TaSe2
Forbidden gap: 0 eV

TaB2
Forbidden gap: 0 eV

Ta3Pb
Forbidden gap: 0 eV

Ta0.5Hf0.5N0.5O1.5
Forbidden gap: 2.27 eV